Forbidden gap
- LaH2: 0 eV
- La3Se4Cl: 1.75 eV
- LaZrO2N: 2.8 eV
- La2CrO6: 2.39 eV